NdSF has a wider band gap (2.6 eV) than Ba2FeBiS5 (1.28 eV).

E_g(LaS0.254Se0.746F) = 2.28 eV.

BaSF has a band gap of about 2.7 eV.

RbF is known to have a band gap of approximately 10.3 eV.

Take the band gap of TaO2F to be approximately 4.1 eV.